Nb0.875Ti0.125 is a metal ($E_g$ = 0 eV). How wide is the bandgap in AgNb0.35Ta0.65O3? It's around 3.0 eV. Lu3NbO7 ($E_g$ = 3.8 eV) is a wide-gap material. K4Nb6O17 exhibits a bandgap of approximately 3.3 eV. CuNbO3 (monoclinic) is a semiconductor whose bandgap is 2.0 eV. What is the bandgap of Nb2Pt? It has none, as it is a metal.